For BiFeWO6, $E_g$ = 2.35 eV. The valence and conduction bands of Bi2Fe4O9 are separated by 2.1 eV. For Al8Fe4Np, the forbidden gap is zero. Iron carbide (Fe3C) has a forbidden gap of 0 eV. It is a metal. Going from iron ditelluride (FeTe2) to NaFe(WO4)2, the forbidden gap rises from 0.92 eV to 2.3 eV. Iron silicon sulfide ($E_g$ = 1.54 eV) is a semiconductor. The forbidden gap of iron hemiboride (Fe2B) is 0 eV, as it is metallic. With a forbidden gap of 2.3 eV, cadmium ferrite (CdFe2O4) is a semiconductor. For iron(II) chromite, the forbidden gap is around 2.5 eV.